Pd3P has a band gap of 0 eV. It is a metal.

For PdH, the band gap is zero.

What is the band gap of BiPd? It has none, as it is a metal.

PdPS exhibits a band gap of around 1.4 eV.

Pd2Sn is a metallic conductor, and has no band gap.

Ta3Pd3Te14 has a band gap of 0 eV. It is a metal.